[experimental] TiMo (Im-3m): unit cell = a = 3.17 Å
[experimental] PbO (P4/nmm, 295 K): unit cell = a = 3.974 Å, c = 5.022 Å, 19.83 Å³ per atom
[experimental] Y3Ga5O12 (Ia-3d): unit cell = a = 12.273 Å
[experimental] LaGa2 (P6/mmm): unit cell = a = 4.313 Å, c = 4.415 Å, 23.71 Å³ per atom
[experimental] SrB4O7 (Pmn21): unit cell = a = 10.706 Å, b = 4.431 Å, c = 4.237 Å, 8.37 Å³ per atom
[experimental] TaC0.932 (Fm-3m): unit cell = a = 4.456 Å
[experimental] H7C5Cl3O (P21/c, 190 K): unit cell = 13.03 Å³ per atom
[experimental] H11C6Cl3O2 (P21/c, 223 K): unit cell = 10.42 Å³ per atom
[experimental] TaI2O (C2/m, 293 K): unit cell = 26.61 Å³ per atom
[experimental] BaMnGe (P4/nmm, powder): unit cell = a = 4.507 Å
[experimental] NaGaH8N4 (P21/c): unit cell = 10.40 Å³ per atom
[experimental] C26H12Br4GaO2S12 (C2/c, 293.1 K): unit cell = a = 39.48 Å, b = 6.998 Å, c = 13.118 Å
[experimental] DyCrO4 (Imma): unit cell = a = 7.114 Å, b = 7.173 Å, c = 6.268 Å, 13.33 Å³ per atom
[experimental] LiAlSi2O6 (C2/c): unit cell = 9.72 Å³ per atom
[experimental] KCoAu3C6N6 (P312): unit cell = a = 6.828 Å, c = 7.808 Å, 18.54 Å³ per atom
[experimental] La3Ge3Cl2 (C2/m): unit cell = 25.76 Å³ per atom
[experimental] Mn2FeWO6 (R3, polycrystal, 295 K): unit cell = a = 5.297 Å, c = 13.939 Å
[experimental] Li5OsO6 (C2/m, powder, ordered rock salt, monoclinic, 300 K): unit cell = a = 5.047 Å, b = 8.783 Å, c = 5.008 Å
[experimental] NaRh(SO4)2 (C2/m): unit cell = a = 7.921 Å, b = 5.127 Å, c = 7.134 Å
[experimental] CrGaFeCo (F-43m, polycrystal, 295 K): unit cell = a = 5.79 Å
[experimental] NiPH15O11 (Pmn21, 293 K): unit cell = a = 6.916 Å, b = 6.103 Å, c = 11.168 Å, 8.42 Å³ per atom
[experimental] MnSbSe2Br (Pbam): unit cell = a = 10.046 Å, b = 25.994 Å, c = 3.969 Å, 25.91 Å³ per atom
[experimental] LiPH2O4 (Pna21): unit cell = a = 6.253 Å, b = 7.656 Å, c = 6.881 Å, 10.29 Å³ per atom
[experimental] LiVPH4O7 (Cmce, 223 K): unit cell = a = 8.945 Å, b = 9.041 Å, c = 12.747 Å, 9.20 Å³ per atom